La0.92Bi1.08S3 is characterized by a bandgap of about 0.98 eV.

What is the bandgap of LaGe? It has none, as it is a metal.